compound	unit cell (lab-measured)
Pr2SnS5 (Pbam, powder)	a = 7.77 Å, b = 11.23 Å, c = 3.95 Å